| composition | value [fraction of Ru sites], lab-measured |
|---|---|
| GeRu (P213): Approximate solubility limit of Co in RuGe grown from the melt at ambient pressure, as the fraction x of Ru replaced in Ru1-xCoxGe (a melt with nominal x = 0.20 gave crystals with x = 0.046) | 0.05 |